It takes around 3.76 eV to lift an electron across the band gap of Ca0.95Mn0.05MoO4.

Another example is Sr2MnGe2O7, with a band gap of about 3.5 eV.

MnPt is a metallic conductor, and has no band gap.

With a band gap of approximately 1.6 eV, ErMnO3 is a semiconductor.

Consider LiMn2O4, which has a band gap of 1.2 eV.

MnTa4S8 is a metal, with no band gap.

Cu2MnSnS4 is a semiconductor. Its band gap is around 1.59 eV.

It takes around 2.21 eV to lift an electron across the band gap of Cu2MnGeS4.

Mg0.457Mn0.543SiN2 is a wide-gap material whose band gap is around 3.6 eV.

Mn3Sn is a metal ($E_g$ = 0 eV).